Laboratory data

| compound | unit cell, lab-measured |
|---|---|
| ZnCo2O4 (Fd-3m, film) | a = 8.104 Å |
| C6H12O3N10 (P-1, 296 K) | 9.40 Å³ per atom |